| Material | Band gap (eV) |
|---|---|
| lithium zinc thiophosphate (LiZnPS4) | 3.38 |
| LiAsSe2 | 1.06 |
| cesium lithium yttrium bromide | 5.7 |
| Li2PdO3 | 2.29 |